## BaZnSnS4 (Fdd2)
Measured results
unit cell: a = 21.504 Å, b = 21.964 Å, c = 12.701 Å, 26.78 Å³ per atom

## FeSe (P4/nmm, powder, tetragonal anti-PbO type)
Measured results
unit cell: a = 3.773 Å, c = 5.524 Å

## NaZr2CoF11 (C2/m, 293 K)
Measured results
unit cell: 13.98 Å³ per atom

## C8H8O3 (P21/c, 120 K)
Measured results
unit cell: b = 5.015 Å

## TiS3 (P21/m)
Measured results
unit cell: a = 4.948 Å, b = 3.379 Å, c = 8.748 Å

## Zn2GaCuS4 (I-42m, 299 K)
Measured results
unit cell: a = 5.363 Å, c = 10.587 Å, 19.03 Å³ per atom

## Hg2SO4 (P2/c)
Measured results
unit cell: 16.61 Å³ per atom

## Ca2GeN2 (P42/mbc)
Measured results
unit cell: a = 11.2 Å, c = 5.048 Å